GaInP2 is characterized by a forbidden gap of approximately 1.9 eV. The forbidden gap of Ba3In2O5Cu2S0.5Se1.5 (1.44 eV) is narrower than that of NaInS1.5Se0.5 (2.89 eV). Indium(II) telluride is characterized by a forbidden gap of about 0.22 eV. LaIn3 is a metallic conductor, and has no forbidden gap. Ga0.877In0.123As0.112Sb0.888 is a semiconductor with a forbidden gap of approximately 0.58 eV.